Cu0.55Ag0.4InTe2 (Eg = 0.89 eV) is a semiconductor.

The band gap of In0.14Ga0.86Sb (0.55 eV) is narrower than that of PbIn6Te10 (1.08 eV).

Cd3In2Te6 is characterized by a band gap of 1.16 eV.

In0.4Ga1.6HgSe4 has a 1.99 eV band gap.

What is the band gap of Cu0.75Ag0.2InTe2? It is 0.93 eV.

With a band gap of approximately 1.09 eV, CuInS0.8Se1.2 is a semiconductor.

Take the band gap of mercury thioindate (HgIn2S4) to be 2.0 eV.

What is the band gap of In0.91Ga0.09As? It is 0.47 eV.

For lithium indium telluride, the band gap is approximately 1.5 eV.